The bandgap is 0 eV for OsZr, 0 eV for ZrMo2, 1.28 eV for Ba3Zr2S7, 0 eV for Zr, 0 eV for Sb2Zr3 and 1.4 eV for NaZrCuS3.